NiO is a wide-gap material with a band gap of around 3.85 eV.

For Ni5Zr, the band gap is zero.

LaNi5 is a metal, with no band gap.

U6Ni has no band gap: it is a metal.

U3Bi4Ni3 (Eg = 0.1 eV) is a narrow-gap material.

Cu0.9Ni0.1 is metallic, so its band gap is 0 eV.